Measured properties

As measured, HgS (P3221, roughly, to the NaCl type, by x-ray diffraction, on a powder) is found to have a transition pressure of 21 GPa. As measured, I (Cmce, to a molecular Cmc2₁ structure, by x-ray diffraction and Raman spectroscopy, on a single crystal) is found to have a transition pressure of 16 GPa. As measured, LaBi (Fm-3m, roughly, to a primitive tetragonal structure, by x-ray diffraction under pressure, on a powder) is found to have a transition pressure of 11 GPa. Ag2Te (P21/c, to a monoclinic phase with the same space group, at room temperature, by x-ray diffraction, on a powder) was studied experimentally, and its transition pressure equals 2.4 GPa. FePO4 (P3121, roughly, to an orthorhombic Cmcm structure and an amorphous phase, at room temperature, by x-ray diffraction, on a powder) was studied experimentally, and its transition pressure equals 2.1 GPa. As measured, Fe (Im-3m, roughly, to the hcp structure, at room temperature, from a drop in thermal conductivity, on a single crystal and a powder) is found to have a transition pressure of 13 GPa. CrSiTe3 (R-3, roughly, to a phase fitted as R3, at room temperature, by synchrotron x-ray diffraction, on a powder) was studied experimentally, and its transition pressure equals 7 GPa. LaCrO3 (Pnma, roughly, to a rhombohedral structure, by neutron diffraction) was studied experimentally, and its transition pressure equals 5 GPa. As measured, ZnS (F-43m, to the rocksalt structure, by optical absorption, on a bulk sample) is found to have a transition pressure of 15 GPa. As measured, SnSe (Pnma, to the Cmcm structure of TlI type, at room temperature, by synchrotron x-ray diffraction, on a powder) is found to have a transition pressure of 10.5 GPa. BaH2 (Pnma, roughly, to the hexagonal Ni₂In type, at room temperature) was studied experimentally, and its transition pressure equals 2.5 GPa. As measured, ZnTe (F-43m, roughly, to the cinnabar type) is found to have a transition pressure of 9.5 GPa.